| Compound | Bandgap (eV) |
|---|---|
| KAl0.33Te1.67O6 | 2.05 |
| KCu₄Se₃ | 0 |
| K₂SnAs₂S₆ | 1.89 |
| KSr₄B₃O₉ | 3.91 |
| K₂Au₄CdS₄ | 2.79 |
| KAg₃Se₂ | 1.0 |